The band gap of Sb2Te3 is 0.3 eV. K2Cd2Te3 has a 1.93 eV band gap. CuTeBr's band gap is around 1.4 eV. ZnTe exhibits a band gap of 2.26 eV. It takes approximately 1.54 eV to lift an electron across the band gap of Cd0.9482Zn0.0518Te. For Ba2YInTe5, $E_g$ = 1.36 eV.